La(FeP)2 is a metallic conductor, and has no band gap. Cs2NaFeCl6 exhibits a band gap of around 2.07 eV. YFe2SiC is a metal (E_g = 0 eV). For Cs2FeP2Se6, the band gap is 2.02 eV.